## HoH7C6O8 (P21/c, 296 K)
Lab-measured results
unit cell: 10.73 Å³ per atom

## Mg14Ge5O24 (Pbam)
Lab-measured results
unit cell: a = 10.231 Å, b = 14.52 Å, c = 5.947 Å, 10.27 Å³ per atom

## Er4O4Se3 (Cmcm, powder, 295 K)
Lab-measured results
unit cell: b = 12.347 Å

## YCuO2 (R-3m, 3-layer polytype, powder)
Lab-measured results
unit cell: a = 3.53 Å, c = 17.13 Å